Laboratory data

MgTi2O5 (Cmcm): Ratio of the linear compression of the 9.7 A axis (b in Cmcm) to that of the 3.7 A axis (a in Cmcm) under hydrostatic pressure up to 7.51 GPa; above 1 means the 9.7 A axis is softer | experimental | value 1.58 1
BeS (F-43m, powder, 295 K): Pressure derivative of the bulk modulus, dB/dP at zero pressure, of zinc-blende BeS from a Birch fit to volume against pressure at room temperature (positive means stiffening; B0 = 105 GPa; no pressure medium, so not strictly hydrostatic) | experimental | value 3.5 1